GaP0.2As0.8 (E_g = 1.65 eV) is a semiconductor.

The valence and conduction bands of In0.821Ga0.179As are separated by 0.54 eV.

Ga1.2In0.8O3 is a wide-gap material whose band gap is around 3.82 eV.

Ga is a metal (E_g = 0 eV).

GaAs0.4P0.6 possesses a band gap of 2.1 eV.

Zn0.51Ga0.49N0.49O0.51 exhibits a band gap of approximately 2.65 eV.

Ga0.51In0.49P possesses a band gap of about 1.9 eV.

HfV2Ga4 is a metal (E_g = 0 eV).

UPtGa is a metal (E_g = 0 eV).

For Mo2GaC, the band gap is zero.